Forbidden gap
- Hf2InC: 0 eV
- Al0.44In0.56P: 2.33 eV
- YIn3: 0 eV
- Ce3PdIn11: 0 eV
- In2S3: 2.0 eV
- NaInSnS4: 2.4 eV